Ta2Al has no bandgap: it is a metal. What is the bandgap of Zr3Al2? It has none, as it is a metal. How wide is the bandgap in VAl(TeO4)2? It's around 2.9 eV. What is the bandgap of TaAl3? It has none, as it is a metal. Eg(Sr3AlSb3) = 0.7 eV. The bandgap of CaAl2S4 is approximately 4.63 eV. Going from LiAlB14 to Gd3Ga3Al2O12, the bandgap rises from 1.82 eV to 5.96 eV. The accepted value for the bandgap of AlN is 6.2 eV. For UAl3, the bandgap is zero.